CePtSi3 is a metal (E_g = 0 eV).

GeLaPt has a band gap of 0 eV. It is a metal.

The band gap of BaSbPt is 0 eV, as it is metallic.

Platinum (Pt) has no band gap: it is a metal.

Platinum silicide is a metallic conductor, and has no band gap.

The conduction band of Pr2TeO6 lies 3.7 eV above its valence band.